Experimental results

formula, source, unit cell
"C7H5IO3 (P-1, 120 K)", measured, "a = 4.83 Å, b = 12.18 Å, c = 14.65 Å"